Table 3. Bandgap of some solids
Material	$E_g$ (eV)
Li5GaSe4	3.2
Al0.9In1.1Se3	2.3